| Material | Eg (eV) |
|---|---|
| Na2ZnSn2S6 | 2.71 |
| Na2Ga2GeS6 | 3.29 |
| Na2ZnSe2 | 2.9 |
| K2Na2Sn3S8 | 2.38 |
| NaSbO3 | 3.6 |
| Na2In2SiS6 | 3.27 |